EuErCuS3
Energy gap: 1.93 eV

Pb10Ag3Sb11S28
Energy gap: 1.39 eV